The band gap in K₂Hg₃Sn₂S₈ amounts to around 2.4 eV. Cu2.05Mn0.98Sn0.99Se4 has a 1.21 eV band gap. SnTaS₂ is a metal, with no band gap. What is the band gap of Cs₂HgSn₃S₈? It is approximately 2.72 eV. Take the band gap of Li₂BaSnS₄ to be around 3.07 eV. The accepted value for the band gap of SnS0.34Se1.66 is 1.41 eV.